CsPbBr1.2Cl1.8
Energy gap: 2.65 eV

Cs₂FeP₂Se₆
Energy gap: 2.02 eV